K3Cu3Th2S7 has a 2.49 eV energy gap.

The energy gap of ThBe13 is 0 eV, as it is metallic.